ScMo6S8
Bandgap: 0 eV

Mo3Ru
Bandgap: 0 eV

La2MoO6
Bandgap: 3.65 eV

AgMo6Se8
Bandgap: 0 eV

MoAl2
Bandgap: 0 eV

Bi2MoO6
Bandgap: 2.7 eV

In2Mo6Te6
Bandgap: 0 eV

cesium molybdenyl iodate
Bandgap: 3.1 eV

molybdenum mononitride
Bandgap: 0 eV

Mo3C2
Bandgap: 0 eV